Bandgap
- Cu2ZnGeS4 (orthorhombic): 2.1 eV
- Cu7GeSe5I: 1.37 eV